It takes approximately 7.7 eV to lift an electron across the band gap of Al₄SiO₈. For AgSbO₃ (ilmenite), the band gap is approximately 2.4 eV. The conduction band of silver aluminum oxide lies 2.95 eV above its valence band. With a band gap of around 1.77 eV, Ba₃In₂Cu₂S₂O₅ is a semiconductor. Ga1.4In0.6O3 and Ba₂In₂Si₃O₁₀S have band gaps of 3.98 and 4.64 eV, respectively. The accepted value for the band gap of Bi1.5Sb0.5YO4Cl is about 2.1 eV. Another example is cuprous chromite, with a band gap of around 3.2 eV. Potassium iodate (KIO₃) exhibits a band gap of 4.02 eV. Ba₂B₅O₉Cl has a band gap of 6.56 eV.